The accepted value for the band gap of LiMgP0.83V0.17O4 is 3.9 eV. The band gap of zirconium vanadate is approximately 2.05 eV.